Si4Al2O2N6
Band gap: 6.2 eV

SrAlSi
Band gap: 0 eV

Si0.068Ge0.916Sn0.016
Band gap: 0.71 eV

SiSn2S4
Band gap: 2.0 eV

Os2Si3
Band gap: 2.3 eV

SrSiN2
Band gap: 4.2 eV

Ag2BaSiS4
Band gap: 2.2 eV

CaAlSiN3
Band gap: 4.91 eV

LaSi2
Band gap: 0 eV

ZnSiAs2
Band gap: 1.7 eV